Measured properties

- Li (Im-3m, 300 K): elastic constant C11 (measured) 13.36 GPa
- NaAl(SiO3)2 (C2/c): elastic constant C11 (measured) 274 GPa
- Fe1.087Ni2.913 (Fm-3m): elastic constant C11 (measured) 230.4 GPa
- W (Im-3m, 298 K): elastic constant C11 (measured) 522.7 GPa
- Cu2.9492Al0.9088Be0.142 (Fm-3m): elastic constant C11 (measured) 141 GPa
- FeNi (Fm-3m): elastic constant C11 (measured) 212 GPa
- Y2O3 (Ia-3, 295 K): elastic constant C11 (measured) 223.6 GPa
- Cs2AgBiBr6 (Fm-3m, by inelastic x-ray scattering, on a single crystal): elastic constant C11 (measured) 44.5 GPa